V₃Ge is a metallic conductor, and has no band gap. Ru₂Ge₃ (high-temperature) exhibits a band gap of about 0.34 eV. For Cu₇GeSe₅I, the band gap is around 1.37 eV. GeIrZr is a metal (E_g = 0 eV). GeS0.46Se0.54 has a 1.36 eV band gap. BaAlGe is a metallic conductor, and has no band gap.